The band gap is 1.88 eV for Pb2P2Se6, 0.4 eV for LaZn3P3, 8.7 eV for LaPO4, 2.9 eV for KSbP2S6, 2.06 eV for Cs2SnP2Se6, 2.4 eV for Pb3P2S8, 3.74 eV for Li4P2S6, 0.61 eV for InAs0.76P0.24, 3.44 eV for InPS4 and 8.27 eV for LuPO4.